Band gap
- LiNb0.3Ta0.7O3: 4.09 eV
- Li₃TaO₄: 4.65 eV
- Li₂MgGeO₄: 5.47 eV
- Li₃InP₂: 1.99 eV
- LiAlSe₂: 3.6 eV
- Li₂SrGeS₄: 3.75 eV